Table 6. Energy gap of some solids
Material	Eg (eV)
CuSnCrS₄	0.9
Li₆PS₅I	3.91